Laboratory data

## Au3Bi4Ce3 (I-43d, by magnetic susceptibility and heat capacity, on a single crystal)
Lab-measured results
Néel temperature: 3.2 K